Table 9. Band gap of some solids
Material	$E_g$ (eV)
Li₂CuMo₂O₈	1.54
C₄H₈N₂O₃	4.95